Samarium(III) telluride (Sm2Te3) is a semiconductor whose band gap is approximately 0.7 eV. Take the band gap of K3Sm(AsS4)2 to be around 2.2 eV.